What is the band gap of GeIrLa? It has none, as it is a metal. LaYbS3 possesses a band gap of about 1.6 eV. GaLa3 is a metallic conductor, and has no band gap. The band gap in LiLaSiS4 amounts to 3.71 eV.